{"formula": "Sr3V2O8 (R-3m, powder): Solubility limit x of Mo on the V site in Sr3V2-xMoxO8+x/2 made by solid-state reaction at 1100 degC (x = 0.2 is 10% of the V sites, charge-balanced by extra oxygen); beyond it the cell stops expanding and impurity phases are present", "source": "experimental", "value [Mo atoms per formula unit]": 0.2}